Experimental results

formula	unit cell (experimental)
NiBr2 (R-3m)	a = 3.715 Å, c = 18.3 Å, 24.30 Å³ per atom
Zr5Al4 (P63/mcm, powder, hexagonal Ti5Ga4-type, 300 K)	a = 8.431 Å, c = 5.775 Å
NaS2NO4F2 (P21/c, 113 K)	14.21 Å³ per atom
Zr1.97Hf0.03Se0.98S3.02 (P-3m1)	c = 5.963 Å
Tl3PbBr5 (P41)	a = 8.903 Å, c = 15.486 Å, 34.10 Å³ per atom
TbAsO4 (I41/amd)	a = 7.105 Å, c = 6.336 Å, 13.33 Å³ per atom
C8H8Hg2O4S (P21/m, 293 K)	12.09 Å³ per atom
C8H6Cl2CuN2 (C2/m, 113 K)	11.11 Å³ per atom
C7H3IN4 (P21, 100 K)	13.22 Å³ per atom
YBa2Cu3.92Li0.08O8 (Cmmm)	c = 3.846 Å
Zr0.5457Hf0.4543SiO4 (I41/amd)	a = 6.582 Å, c = 5.966 Å
Pr3BWO9 (P63, powder, hexagonal, 300 K)	a = 8.733 Å, c = 5.512 Å
Cs3Al2F9 (P63/mmc, 295 K)	a = 6.253 Å, c = 14.719 Å, 17.80 Å³ per atom
TlBr (Pm-3m)	a = 3.98 Å, 31.52 Å³ per atom
Lu0.95Eu0.05NbO4 (C2/c)	b = 10.845 Å
YbAgGe (P-62m, hexagonal ZrNiAl-type, 300 K)	a = 7.05 Å, c = 4.14 Å